For CoLu3, the band gap is zero. What is the band gap of CoTe2? It has none, as it is a metal. The valence and conduction bands of BiCoO3 are separated by 1.7 eV. Going from CoP2 to CoSbS, the band gap rises from 0.34 eV to 0.69 eV. The band gap of CoTa3S6 is 0 eV, as it is metallic. CoBi is a metallic conductor, and has no band gap. For Co2MnGa, the band gap is zero. The band gap of UCoSn is 0 eV, as it is metallic. PtCo is metallic, so its band gap is 0 eV.